The conduction band of Na₂Ti₆O₁₃ lies 3.5 eV above its valence band.

The energy gap is 1.57 eV in Li0.2Na0.8AsSe2, against 0.82 eV in NaSb.

How wide is the energy gap in NaSbTe₂? It's 0.47 eV.

Na₂CaV₄O₁₂ has a wider energy gap (2.92 eV) than Na₃InP₂ (1.37 eV).

The energy gap is 7.5 eV in NaBr, against 2.06 eV in NaGe₃P₃.

Cs₂NaVCl₆ is a semiconductor with an energy gap of 2.64 eV.

NaHfCuSe₃ is a semiconductor. Its energy gap is around 1.3 eV.